| Compound | Eg (eV) |
|---|---|
| Li0.6Ag0.4GaS2 | 3.4 |
| Zn0.9Ga0.1N0.1O0.9 | 2.82 |